Values from experiment

When AgH8C6IN2 (P-1, 293 K) is measured, the unit cell is 12.27 Å³ per atom.
Researchers measured TaCoGa (P63/mmc) and found that its unit cell is c = 7.95 Å.
When NaZr2CoF11 (C2/m, 293 K) is measured, the unit cell is 13.98 Å³ per atom.
When N2H12ZnC6O8S3 (P21, 291 K) is measured, the unit cell is 10.40 Å³ per atom.